Another example is ErV₂BiO₈, with a bandgap of approximately 2.63 eV. What is the bandgap of Ba₂CoWO₆? It is around 2.46 eV. SrMnGe₂O₆ exhibits a bandgap of approximately 3.39 eV. Eg(Gd₃Sc₂Ga₃O₁₂) = 6.4 eV. Consider CsTe₂O₆, which has a bandgap of about 1.36 eV. For LiAg₃(RuO₃)₂, the bandgap is around 0.1 eV.